Reported measurements

Task: give the experimental result for Fe2SiO4 (Pnma, at 589 nm, middle principal value).
Answer: refractive index 1.864

Task: give the experimental result for CdSe (P63mc, at 2000 nm, in the basal plane, 295 K).
Answer: refractive index 2.4682

Q: What refractive index has been measured for ThSiO4 (P21/c, at 589 nm, least principal value)?
A: 1.9.

Task: give the experimental result for Mg3Al2Si3O12 (Ia-3d, at 589 nm).
Answer: refractive index 1.714

Q: What refractive index has been measured for PbZrO3 (Pbam, film, at 633 nm, 300 K)?
A: 2.46.

Q: What refractive index has been measured for Mn0.978Fe0.016Mg0.006CO3 (R-3c, at 589 nm, along c)?
A: 1.5964.

Task: give the experimental result for Ni0.98Mg0.86Fe0.16C2O6 (R-3c, at 589 nm, in the basal plane).
Answer: refractive index 1.83

Task: give the experimental result for Al1.18Ga0.82O3 (R-3c, in the basal plane).
Answer: refractive index 1.805

Task: give the experimental result for RbI (Fm-3m, at 589.3 nm).
Answer: refractive index 1.6474

Q: What refractive index has been measured for CaHPO4 (P-1, at 589 nm, greatest principal value)?
A: 1.64.

Q: What refractive index has been measured for Sc2O3 (Ia-3, at 589.3 nm)?
A: 1.9943.

Task: give the experimental result for Na2WO6H4 (Pbca, powder, at 589 nm, middle principal value).
Answer: refractive index 1.556

Task: give the experimental result for Cu2H3ClO3 (P21/m, at 589 nm, least principal value).
Answer: refractive index 1.775

Task: give the experimental result for Na2NiS2O12H8 (P21/c, powder, at 589 nm, greatest principal value).
Answer: refractive index 1.522

Q: What refractive index has been measured for SrLaAlO4 (I4/mmm, at 488 nm, in the basal plane)?
A: 1.9754.

Q: What refractive index has been measured for Cs2SO4 (Pnma, powder, at 589 nm, middle principal value)?
A: 1.57.

Task: give the experimental result for CuInSe2 (I-42d, at 1378 nm, along c).
Answer: refractive index 2.95

Task: give the experimental result for Al2SiO5 (P-1, at 589 nm, middle principal value).
Answer: refractive index 1.724

Task: give the experimental result for CaAl4O7 (C2/c, at 589 nm, least principal value).
Answer: refractive index 1.6178

Q: What refractive index has been measured for RbIO4 (I41/a, powder, at 589 nm, in the basal plane)?
A: 1.603.

Q: What refractive index has been measured for N2H12CuCl4O2 (P42/mnm, powder, at 589 nm, in the basal plane)?
A: 1.668.

Q: What refractive index has been measured for Al2O3 (R-3c, at 590 nm, in the basal plane)?
A: 1.768.

Q: What refractive index has been measured for KBe2BO3F2 (R32, at 400 nm, along c)?
A: 1.4044.

Q: What refractive index has been measured for BaAl2Si2O8 (C2/c, at 589 nm, greatest principal value)?
A: 1.594.

Task: give the experimental result for Ba5P3O12Cl (P63/m, at 589 nm, in the basal plane).
Answer: refractive index 1.696

Q: What refractive index has been measured for Mn0.98Fe0.01Sn0.97Sc0.04B2O6 (R-3, at 589 nm, in the basal plane)?
A: 1.87.

Q: What refractive index has been measured for C (Fd-3m, at 589.3 nm)?
A: 2.4173.

Q: What refractive index has been measured for KAg(CN)2 (P-31c, powder, at 589 nm, in the basal plane)?
A: 1.492.

Q: What refractive index has been measured for Li3PO4 (Pmn21, at 589 nm, middle principal value)?
A: 1.558.

Task: give the experimental result for KAlS2O8 (P321, powder, at 589 nm, in the basal plane).
Answer: refractive index 1.546

Task: give the experimental result for CoCO3 (R-3c, at 589 nm, along c).
Answer: refractive index 1.6

Q: What refractive index has been measured for YPO4 (I41/amd, at 589 nm, in the basal plane)?
A: 1.72.